Values from experiment

compound	value (experimental) [A per unit In fraction]
GaCuSe2 (I-42d, polycrystal): Increase of the lattice constant c per unit In fraction x in CuGa1-xInxSe2, from a linear fit over x = 0 to 1 (positive means c grows as In replaces Ga)	0.554